LaPt₄Ge₁₂ is a metallic conductor, and has no band gap.

What is the band gap of SrPtAs? It has none, as it is a metal.

The band gap of BiPt is 0 eV, as it is metallic.

UPt has no band gap: it is a metal.

Ce₃PtIn₁₁ is a metal, with no band gap.

Cu₃Pt is metallic, so its band gap is 0 eV.